Cr₅Si₃
Bandgap: 0 eV

silicon
Bandgap: 1.12 eV

UFe₂Si₂
Bandgap: 0 eV

ZnCe₆Si₂S₁₄
Bandgap: 1.8 eV

BaSiN₂
Bandgap: 4.1 eV

CoNb₄Si
Bandgap: 0 eV

Ta₃Si
Bandgap: 0 eV

Yb₂AlSi₂
Bandgap: 0 eV

Ir₄Sc₅Si₁₀
Bandgap: 0 eV

magnesium silicon diphosphide
Bandgap: 2.03 eV